Bandgap
- distrontium iridium tetroxide: 0.62 eV
- strontium indium oxide: 3.6 eV
- Li2SrSiS4: 3.94 eV
- SrTmCuS3: 2.57 eV
- Li2SrSnS4: 3.1 eV
- Sr3BiN: 0.89 eV
- Sr0.95Ti0.95Cu0.05O3: 3.27 eV
- SrPt4Ge12: 0 eV
- Sr2V2Se3O13: 2.96 eV
- strontium pyrovanadate (Sr2V2O7): 2.97 eV